What is the band gap of Bi₃Re₃O₁₁? It has none, as it is a metal.

HoFe0.5Cr0.5O3 ($E_g$ = 1.94 eV) is a semiconductor.